Experimental results

YRhIn5 (P4/mmm, powder, tetragonal HoCoGa5-type, 300 K) was studied experimentally, and its unit cell equals a = 4.6 Å, c = 7.42 Å.